Reported measurements

[experimental] MgGeO3 (R-3, powder): Linear pressure slope of the Ag O-Ge-O bending Raman mode at 474 cm-1 in ilmenite-type MgGeO3, at room temperature in runs up to 22.4 GPa (positive: frequency rises with pressure): value = 3.3 cm-1/GPa
[experimental] AlN (P63mc, wurtzite, 300 K): A1(TO), uniaxial compression along c (-b~): value = 1.46 cm-1/GPa
[experimental] CdAl2S4 (I-4, 295 K): Linear pressure coefficient dω/dP at zero pressure (quadratic fit) of the highest transverse optical mode, B(TO) at 446.9 cm-1; positive means it stiffens under hydrostatic compression: value = 8.7 cm-1/GPa
[experimental] Os (P63/mmc, hcp, 300 K): E2g phonon, initial linear pressure coefficient (quadratic term -0.008 cm-1/GPa2): value = 0.73 cm-1/GPa